Reported measurements

GdNi2Cu3 (P6/mmm) by measurement -> unit cell a = 4.969 Å, c = 4.014 Å